According to lab measurements, TaRu (Pm-3m) has a unit cell of a = 3.187 Å, 16.19 Å³ per atom.
In the laboratory, BaMoO4 (I41/a, powder) shows a unit cell of c = 12.77 Å.
In the laboratory, AlB2 (P6/mmm, polycrystal, 295 K) shows a unit cell of a = 3.004 Å, c = 3.252 Å.
According to lab measurements, Fe0.625Ni0.375 (Fm-3m) has a unit cell of a = 3.599 Å.
According to lab measurements, Na (Im-3m, 90 K) has a unit cell of a = 4.24 Å.
In the laboratory, Al3Pt5 (Pbam, powder, Ge3Rh5 type) shows a unit cell of a = 5.417 Å, b = 10.704 Å, c = 3.956 Å.
According to lab measurements, YbPd3 (Pm-3m) has a unit cell of a = 4.046 Å, 16.56 Å³ per atom.
In the laboratory, RbGdO2 (R-3m) shows a unit cell of a = 3.548 Å, c = 19.58 Å, 17.79 Å³ per atom.